| Compound | $E_g$ (eV) |
|---|---|
| Cu3DyS3 | 1.6 |
| Lu0.5Dy0.5VO4 | 3.64 |